Cs3Sb1.86Bi0.14Cl9 possesses a bandgap of 2.88 eV. Eg(Cs3BAs2) = 1.8 eV. Cesium fluoride is characterized by a bandgap of around 9.9 eV. Cs3Sb0.96Bi1.04Cl9's bandgap is 2.83 eV.